{"formula": "Cs2PbO3 (Cmc21)", "source": "experimental", "unit cell": "a = 11.32 Å, b = 7.84 Å, c = 6.05 Å"}
{"formula": "Cs2TiI6O18 (R-3, 296 K)", "source": "experimental", "unit cell": "a = 11.673 Å, c = 11.64 Å, 16.96 Å³ per atom"}
{"formula": "Rb2Ag4S3 (C2/m, powder)", "source": "experimental", "unit cell": "a = 17.88 Å, b = 4.331 Å, c = 11.849 Å"}
{"formula": "Na3SrB5O10 (P-1, 200 K)", "source": "experimental", "unit cell": "11.75 Å³ per atom"}
{"formula": "V0.26Al0.74N (P63mc, wurtzite)", "source": "experimental", "unit cell": "a = 3.16 Å, c = 5.073 Å"}
{"formula": "CeFePO (P4/nmm, powder)", "source": "experimental", "unit cell": "a = 3.919 Å, c = 8.327 Å"}
{"formula": "SnS (Pnma, orthorhombic (GeS-type, Pnma), paper's setting)", "source": "experimental", "unit cell": "c = 11.18 Å"}
{"formula": "SmC6N9 (Cmcm)", "source": "experimental", "unit cell": "a = 7.813 Å, b = 11.386 Å, c = 10.12 Å, 14.07 Å³ per atom"}
{"formula": "Ba2K2Te2O9 (P63/mmc, 6H-BaTiO3-type triple perovskite, 298 K)", "source": "experimental", "unit cell": "a = 6.047 Å, c = 16.479 Å"}
{"formula": "Cs2NaInCl6 (Fm-3m, powder)", "source": "experimental", "unit cell": "a = 10.536 Å"}
{"formula": "V3S4 (C2/m)", "source": "experimental", "unit cell": "a = 12.599 Å, b = 3.282 Å, c = 5.867 Å"}
{"formula": "Ti1.036Fe0.964H1.7 (Cmmm)", "source": "experimental", "unit cell": "c = 2.833 Å"}
{"formula": "C2H2N2S2 (Pbca, 296 K)", "source": "experimental", "unit cell": "c = 8.623 Å"}
{"formula": "GdFeH8C6N6O4 (Cmcm, 173 K)", "source": "experimental", "unit cell": "a = 7.402 Å, b = 12.781 Å, c = 13.598 Å, 12.37 Å³ per atom"}
{"formula": "Er4Ru7Sb6 (Im-3m)", "source": "experimental", "unit cell": "a = 8.629 Å"}
{"formula": "UIr2Si2 (P4/nmm)", "source": "experimental", "unit cell": "a = 4.076 Å"}